Values from experiment

When KAuF4 (I4/mcm, powder) is measured, the unit cell is a = 5.99 Å, c = 11.38 Å.

Researchers measured BaSrMgTeO6 (Fm-3m) and found that its unit cell is a = 8.018 Å.